Table 7. Bandgap of some solids
Material	$E_g$ (eV)
Rb₆Ta₄S₂₅	2.35
RbTaN₂	2.5
Bi₂Rb	0
Rb₂Sn₂S₈	2.16
RbIO₃	4.0
ReSi1.75	0.15
HfRe₂	0
W₃Re	0
Re₆S₈Br₂	1.7
ReSi	0